How wide is the band gap in lutetium vanadate (LuVO4)? It's approximately 3.8 eV. The accepted value for the band gap of Ti0.9532V0.0468O2 is about 3.12 eV. Vanadyl molybdate's band gap is 1.6 eV. V3Sb2 is a metal (Eg = 0 eV).